Some typical values of the band gap are 0 eV for CeRuSi3, 0 eV for zirconium ruthenium phosphide (ZrRuP), 0.1 eV for CeRu4As12, 1.3 eV for Mo4Ru2Se8, 0 eV for URu2Si2, 0 eV for RuBi3, 0 eV for LaRu2P2, 0.11 eV for lithium ruthenate, 0 eV for Ru7B3 and 1.25 eV for RuS1.90.